LaIr2Si2 has a bandgap of 0 eV. It is a metal. The bandgap of Ni2Si is 0 eV, as it is metallic. Take the bandgap of Fe2SiSe4 to be 0.66 eV. Er2Fe3Si5 is a metallic conductor, and has no bandgap. Si0.046Ge0.945Sn0.009 exhibits a bandgap of about 0.7 eV. BaSiN2 exhibits a bandgap of approximately 4.1 eV.